Values from experiment

## ZnS (F-43m, powder): Approximate solubility limit of O substituting for S in zinc-blende ZnS, under Zn excess, at the sphalerite-wurtzite transition temperature (about 1020-1040 degC)
Lab-measured results
value: 1.3 mol% O